NdTe₂'s forbidden gap is approximately 0.48 eV. It takes around 1.4 eV to lift an electron across the forbidden gap of CuTeCl. What is the forbidden gap of TiTe₂? It has none, as it is a metal. With a forbidden gap of 4.96 eV, Mg₃Pb₃TeP₂O₁₄ is a wide-gap material.